Table 9. Band gap of some solids
Material	$E_g$ (eV)
NbB	0
HoNi2B2C	0